Table 7. Bandgap of some solids
Material	Eg (eV)
Li2ZnGeSe4	2.5
CuInS0.4Se1.6	0.99
CuSeO3	3.9
KTbSe4	1.65
SnS1.62Se0.38	1.79
Ba(CuSe)2	1.63
RbPAuSe3	1.95
GeS0.63Se0.37	1.42
Ga2Se3 (sphalerite)	1.98
GeSe2	2.5